Reported measurements

Task: give the experimental result for Fe3C (Pnma, powder, cementite, 298 K).
Answer: bulk modulus 168 GPa